## YbCuBi (P63mc, 295 K)
Experimental results
unit cell: a = 4.582 Å, c = 7.86 Å

## SrC2N2O2 (R3c)
Experimental results
unit cell: a = 11.862 Å, c = 12.698 Å, 12.28 Å³ per atom

## Cu0.98InMn0.02Te2 (I-42d, 295 K)
Experimental results
unit cell: a = 6.207 Å, c = 12.471 Å

## MgAu3 (Cmcm)
Experimental results
unit cell: a = 5.75 Å, b = 19.95 Å, c = 9.44 Å, 16.92 Å³ per atom

## BaLiH3 (Pm-3m, powder, cubic inverse perovskite)
Experimental results
unit cell: a = 4.023 Å

## Mn3Pt (Pm-3m)
Experimental results
unit cell: a = 3.83 Å

## LiCo0.7Al0.3O2 (R-3m)
Experimental results
unit cell: a = 2.811 Å, c = 14.099 Å

## UTl3Cu4Se6 (P21/c, 100 K)
Experimental results
unit cell: 23.15 Å³ per atom

## FePtSb6 (Im-3)
Experimental results
unit cell: a = 9.195 Å

## ScAgGe (P-62m, powder)
Experimental results
unit cell: a = 6.865 Å

## Na2C2O4 (P21/c)
Experimental results
unit cell: a = 3.479 Å

## C4H9F3O3PS (R-3m, 213 K)
Experimental results
unit cell: a = 9.228 Å, c = 17.826 Å, 10.43 Å³ per atom

## Na1.16In1.18Sb0.66O4 (Pnma, 298 K)
Experimental results
unit cell: a = 9.534 Å

## Sc0.5Hf0.5Al3 (Pm-3m)
Experimental results
unit cell: a = 4.086 Å

## C14H21N2O2S (P-1)
Experimental results
unit cell: 9.24 Å³ per atom

## Pr4Se3O10F6 (C2/c)
Experimental results
unit cell: 14.25 Å³ per atom

## Rb6MnTe4 (P63mc)
Experimental results
unit cell: a = 11.267 Å, c = 8.605 Å

## BiVO4 (I41/amd)
Experimental results
unit cell: a = 7.307 Å, c = 6.466 Å

## Cd4SiS6 (Cc)
Experimental results
unit cell: 22.78 Å³ per atom

## Y2NiAl4Ge2 (I4/mmm, polycrystal)
Experimental results
unit cell: c = 19.356 Å

## HfTe6Cl6 (Pbcm)
Experimental results
unit cell: a = 10.948 Å, b = 10.863 Å, c = 13.25 Å, 30.30 Å³ per atom

## Cu3As0.4Sb0.6S4 (I-42m)
Experimental results
unit cell: a = 5.345 Å

## ZnO (F-43m)
Experimental results
unit cell: a = 4.629 Å, 12.40 Å³ per atom

## La1.9Ba0.1CuO4 (Cmce, 91 K)
Experimental results
unit cell: c = 5.377 Å